TlSbS2 is a semiconductor whose band gap is approximately 1.56 eV.

For Pb7Sb8S19, $E_g$ = 1.4 eV.

CuSbS2 ($E_g$ = 1.5 eV) is a semiconductor.

CsInSn2S6 has a band gap of 2.47 eV.

RuS1.92 is a semiconductor with a band gap of about 1.29 eV.

The band gap in BS amounts to 3.1 eV.

AgIn5S8's band gap is 1.8 eV.

GdMo6S8 is a metal, with no band gap.

Cu2MnGeS4 exhibits a band gap of approximately 2.21 eV.

The band gap in InCuSeS amounts to approximately 1.2 eV.